$E_g$(strontium titanate) = 3.2 eV.

Barium dititanate ($E_g$ = 3.4 eV) is a wide-gap material.

Sm₂Ti₂S₂O₅ is characterized by a band gap of 2.0 eV.

Ti₃GeC₂ is a metal, with no band gap.

Ti0.9375V0.0625O2 and Ti0.77Ge0.23O2 have band gaps of 2.91 and 3.03 eV, respectively.